Zirconium triselenide (ZrSe3) and K4Hf3Se14 have band gaps of 1.1 and 2.02 eV, respectively. The accepted value for the band gap of TlBiP2Se6 is 1.23 eV. The conduction band of AgGaSnSe4 lies approximately 1.7 eV above its valence band. The conduction band of bismuth selenobromide (BiSeBr) lies approximately 1.5 eV above its valence band. Another example is silver chromium diselenide, with a band gap of approximately 0.5 eV.